composition	unit cell (measured)
V2O3 (Ia-3, powder, cubic bixbyite, 298 K)	a = 9.394 Å
USn3 (Pm-3m)	a = 4.603 Å, 24.38 Å³ per atom
KLiP2O6 (C2/c)	14.09 Å³ per atom
C28H18N2O2 (P21/c, 271 K)	a = 21.28 Å, b = 7.011 Å, c = 6.54 Å
UH6C2O9 (P21/c)	12.18 Å³ per atom
C2H4OSSe (P212121, 213 K)	a = 8.194 Å, b = 8.266 Å, c = 12.954 Å
YBe2B5O11 (Pna21, 293 K)	a = 25.612 Å, b = 4.33 Å, c = 6.655 Å, 9.71 Å³ per atom
Yb2Ge (Pnma)	a = 7.567 Å, b = 4.822 Å, c = 9.022 Å, 27.43 Å³ per atom
Er2Ge2O7 (P41212)	a = 6.778 Å, c = 12.34 Å, 12.88 Å³ per atom
BH5C5BrNO2 (P21/c, 295 K)	12.01 Å³ per atom
FeH6Ru2C6Cl6O9 (P-1, 120 K)	16.04 Å³ per atom
LiFeGe2O6 (P21/c)	11.13 Å³ per atom
NaZn13 (Fm-3c)	a = 12.27 Å, 16.49 Å³ per atom
PrGaCo (Pnma)	b = 4.598 Å
AlFeCo2 (Fm-3m, polycrystal)	a = 5.731 Å
Al5V2Ge5 (Cmcm, 293 K)	a = 5.407 Å, b = 12.978 Å, c = 11.362 Å, 16.61 Å³ per atom
Cs2SnH6O12 (P-3, 150 K)	a = 7.558 Å, c = 5.105 Å, 12.02 Å³ per atom
TlC4O2N2H3S (P2/c, 300 K)	12.48 Å³ per atom
PH12C6N3 (R3m)	a = 9.618 Å, c = 7.005 Å, 8.50 Å³ per atom
In5Se5Cl (P21/m)	26.20 Å³ per atom
CrFeCoNi (Fm-3m)	a = 3.574 Å
Nd4CdIr (F-43m, powder)	a = 13.91 Å
LaSn3 (Pm-3m)	a = 4.772 Å, 27.17 Å³ per atom
Y2Mn2O7 (Fd-3m)	a = 9.913 Å